Experimental results

## LaFeAsO (P4/nmm, at 8 K, by zero-field NMR, for As)
Lab-measured results
hyperfine field: 1.6 T

## Gd2Mo2O7 (Fd-3m, roughly, at 0.027 K, by Mössbauer spectroscopy, on a polycrystal, for Gd)
Lab-measured results
hyperfine field: 19.8 T